| Compound | E_g (eV) |
|---|---|
| cesium nonachlorodibismuthate | 3.28 |
| cesium sodium indium chloride | 4.9 |